formula, source, band gap [eV]
"Cs2NaVCl6 (Fm-3m, optical absorption)", experimental, 2.64
"KB3P2S10 (I41/a, powder, UV-vis-NIR diffuse reflectance)", experimental, 3.49
"LiNbO3 (R3c, optical absorption)", experimental, 3.95
"CsGaS3 (P21/c, powder, optical absorption edge)", experimental, 2.78